Some typical values of the energy gap are 2.1 eV for Bi1.5Sb0.5YO4Cl and 4.83 eV for RbPb2Cl5.